What is the band gap of EuAu5? It has none, as it is a metal. CaAuIn2 is metallic, so its band gap is 0 eV.